The conduction band of CsPbBr1.2Cl1.8 lies 2.65 eV above its valence band.

For Cs3Bi2Br9, $E_g$ = 2.54 eV.

For CsCuBr3, the energy gap is about 1.8 eV.

The accepted value for the energy gap of CsPbBr1.5Cl1.5 is 2.72 eV.

Cs2TiBr6 possesses an energy gap of 1.8 eV.

The energy gap of PbSbO2Br is 2.67 eV.